Forbidden gap
- Cd0.37Zn0.63Se: 2.23 eV
- Ag₂CdSiS₄: 2.56 eV
- Cd(LuS₂)₂: 2.5 eV
- CdAg₂(PS₃)₂: 2.49 eV
- cadmium thiogermanate: 2.52 eV
- cadmium gallium selenide: 2.43 eV
- YbCdSn: 0 eV
- Cd0.99Be0.01Te: 1.53 eV
- Ca₂CdAs₂: 1.0 eV
- cadmium monoxide (CdO): 0.84 eV